K2Zn3S4 is known to have a bandgap of about 3.7 eV.

What is the bandgap of Cs4GeP4S12? It is 3.1 eV.

LaBiSSeO has a bandgap of 0.5 eV.

Ag5P(S2Cl)2's bandgap is around 2.71 eV.

The bandgap of HgS (2.0 eV) is narrower than that of Al2S3 (4.1 eV).